Some typical values of the energy gap are 1.65 eV for EuS, 1.7 eV for Eu3S4, 0 eV for EuCo2P2 and 2.54 eV for Li2EuGeS4.